Sr₂ZnGe₂O₇ has a 4.31 eV energy gap. The energy gap is 4.75 eV in Zn0.5Mg0.5Ga2O4, against 2.3 eV in Cu2Ga2.4ZnS5.6. Li₂ZnSnS₄ ($E_g$ = 2.87 eV) is a semiconductor.